Q: What band gap has been measured for UO3 (Pm-3m, experimental value quoted from Idriss (2010))?
A: 2.17 eV.

Q: What band gap has been measured for RuSb2 (Pnnm, orthorhombic marcasite-type, electrical resistivity)?
A: 0.29 eV.